The gap is 3.47 eV for Na6ZnS4 and 1.41 eV for SnS0.34Se1.66.